For Pb0.83Sn0.17Se, Eg = 0.11 eV.

ZnSnAs₂ is known to have a gap of 0.7 eV.